Experimental results

Measurements on Li15Si4 (I-43d, powder, 295 K) yield a unit cell of a = 10.731 Å. By experiment, one obtains for Gd3Si2S8Br (C2/c) a unit cell of 22.13 Å³ per atom.